What is the band gap of K(NiSe)2? It has none, as it is a metal. For CaNi2, the band gap is zero. It takes 3.84 eV to lift an electron across the band gap of Li0.031Ni0.969O. For YSi3Ni, the band gap is zero. Sr2NiWO6 is a wide-gap material. Its band gap is approximately 3.17 eV. It takes 3.85 eV to lift an electron across the band gap of Li0.016Ni0.984O.